Laboratory data

compound	value (lab-measured) [Sc atoms per formula unit]
LaCuO3 (R-3c): Largest nominal Sc fraction x on the La site, in La1-xScxCuO3 made at high pressure and high temperature, at which the rhombohedral perovskite structure of LaCuO3 was still found	0.2